Band-gap energy
- Tl0.8In0.8Sn0.2Se2: 1.79 eV
- SrSe: 3.81 eV